Values from experiment

Experiments find that Yb2Pt2O7 (Fd-3m, powder) has a unit cell of a = 10.092 Å.